Table 7. Band gap of some solids
Material	Eg (eV)
PdS₂	0.7
LaFS0.11Se0.89	2.23